KClO3 has a forbidden gap of about 8.0 eV.

The forbidden gap is 2.9 eV in KSbP2S6, against 2.2 eV in K3Sm(AsS4)2.

What is the forbidden gap of K4Hf3Se14? It is around 2.02 eV.

K2PdC2 exhibits a forbidden gap of around 2.55 eV.

KHgAs's forbidden gap is about 0.14 eV.

The forbidden gap in K2Ti6O13 amounts to 3.5 eV.

K2Sn2S5 (Eg = 2.36 eV) is a semiconductor.

K2HgSnSe4 exhibits a forbidden gap of around 2.01 eV.

KI has a forbidden gap of 6.2 eV.